| Material | Forbidden gap (eV) |
|---|---|
| ThPt2B2C | 0 |
| YPtIn | 0 |
| platinum diantimonide | 0.1 |
| Ba2Pt9B6 | 0 |